Thulium nickel borocarbide has no gap: it is a metal.

Scandium monocarbide is metallic, so its gap is 0 eV.

CaC6 is a metallic conductor, and has no gap.

The gap of Ca5C60 is 0 eV, as it is metallic.